Q: What unit cell has been measured for BaB2F8 (C2/m, 200 K)?
A: 12.6 Å³ per atom.